CsIO3's bandgap is around 4.2 eV. For Ag5IO6, Eg = 1.4 eV. For Pb0.1Cd0.9I2, the bandgap is 2.96 eV. C18H42Bi2I9N3 (Eg = 2.02 eV) is a semiconductor.